[experimental] Co2Ge3Se3 (R3): unit cell = a = 11.737 Å, c = 14.374 Å, 17.86 Å³ per atom
[experimental] Na2H10SO5 (Cmcm): unit cell = a = 6.476 Å, b = 12.536 Å, c = 8.686 Å, 9.79 Å³ per atom
[experimental] SrDyCuTe3 (Cmcm, 293 K): unit cell = c = 11.297 Å
[experimental] LiMoN2 (R3m, powder): unit cell = a = 2.867 Å, c = 15.801 Å
[experimental] MnO2 (P42/mnm): unit cell = a = 4.398 Å, c = 2.873 Å, 9.26 Å³ per atom
[experimental] U3Si6Pd20 (Fm-3m): unit cell = a = 12.175 Å, 15.56 Å³ per atom
[experimental] Nb3Sb (Pm-3n): unit cell = a = 5.264 Å, 18.24 Å³ per atom
[experimental] InP (F-43m, powder, zinc blende): unit cell = a = 5.86 Å
[experimental] SnSe2 (P-3m1, powder): unit cell = a = 3.811 Å, c = 6.137 Å
[experimental] Hg0.933Ba2CuO4.16 (P4/mmm, 150 K): unit cell = a = 3.876 Å, c = 9.48 Å
[experimental] LaRu3Si2 (P6/mmm, powder): unit cell = a = 5.676 Å, c = 3.558 Å
[experimental] Sr2Fe0.97Te0.87O6 (C2/m, 298 K): unit cell = b = 5.595 Å
[experimental] Ba3Y3.997Bi0.003O9 (R3): unit cell = a = 6.093 Å, c = 25.183 Å
[experimental] CaTiO3 (Pnma, orthorhombic perovskite, Pbnm setting): unit cell = a = 5.38 Å, b = 5.44 Å, c = 7.639 Å
[experimental] Cd0.68Zn0.32Te (F-43m): unit cell = a = 6.359 Å
[experimental] Ni1.68Fe1.33P0.99 (I-4): unit cell = a = 9.017 Å, c = 4.449 Å
[experimental] Cs4BaP6O18 (P31c): unit cell = a = 11.549 Å, c = 9.114 Å, 18.15 Å³ per atom
[experimental] CsAgF3 (I4/mcm, powder): unit cell = a = 6.489 Å, c = 8.52 Å
[experimental] Mn3Cu2O8 (C2/m): unit cell = 10.04 Å³ per atom
[experimental] Ag2PdO2 (Immm): unit cell = a = 3.008 Å, b = 4.555 Å, c = 9.898 Å, 13.56 Å³ per atom
[experimental] Mg2SiO4 (Fd-3m, powder): unit cell = a = 8.065 Å
[experimental] Ba3W2O9 (R-3c): unit cell = a = 10.136 Å, c = 13.968 Å, 14.80 Å³ per atom
[experimental] NbB2 (P6/mmm): unit cell = a = 3.102 Å
[experimental] Ho2TeO2 (I4/mmm, powder): unit cell = a = 3.906 Å, c = 12.39 Å